SrIr4In2Ge4 exhibits an energy gap of about 0.25 eV.

Take the energy gap of Na2In2SiS6 to be 3.27 eV.